Some typical values of the band gap are 1.1 eV for Cu2NiSnSe4, 0.6 eV for FeAsSe, 1.65 eV for Sr1.3Pb0.7GeSe4 and 1.87 eV for CuGaS0.5Se1.5.